Ba3Y4O9 (E_g = 5.59 eV) is an insulator. Consider Ag2BaSiSe4, which has a forbidden gap of 1.83 eV.